The bandgap is 1.1 eV for BiS2, 0.95 eV for Ba2FeSbS5, 0 eV for NdS, 0 eV for PtSbS, 2.34 eV for TlSbP2S6 and 2.49 eV for CdAg2(PS3)2.